YbPd2Sn has a band gap of 0 eV. It is a metal. PdCrO2 is a metallic conductor, and has no band gap. The band gap of UPd2Si2 is 0 eV, as it is metallic. For Pd3B, the band gap is zero.